Table 8. Band gap of some solids
Material	E_g (eV)
CeB2Rh2C	0
Y2Fe14B	0
K3Ta3B2O12	4.0
Pd5B2	0
PuB2C	0
boron monosulfide (BS)	3.1
BiB2O4(OH)	4.28
boron carbide	2.09
CeIr2B2	0
YCo3B2	0